Sm2Ti2O7
Band gap: 3.5 eV

SmFeO3
Band gap: 2.06 eV

(K3I)SmB12(GaS4)3
Band gap: 2.35 eV

B4Rh4Sm
Band gap: 0 eV

Cs2ZnSn3Se8
Band gap: 2.12 eV

Cu2BaSnSe4
Band gap: 1.72 eV

Si0.046Ge0.945Sn0.009
Band gap: 0.7 eV

Cu2NiSnSe4
Band gap: 1.1 eV

YbNiSn
Band gap: 0 eV

Ge0.825Sn0.175
Band gap: 0.38 eV